$E_g$(Ag2S (monoclinic)) = 1.0 eV.

The accepted value for the forbidden gap of Ag3AsO4 is 1.55 eV.